| Crystal | E_g (eV) |
|---|---|
| BaScCuS3 | 2.06 |
| RbCu2VS4 | 1.45 |
| HfS0.4Se1.6 | 1.35 |
| CdSnSBr2 | 2.72 |
| AgAsS2 | 2.08 |
| bismuth disulfide (BiS2) | 1.1 |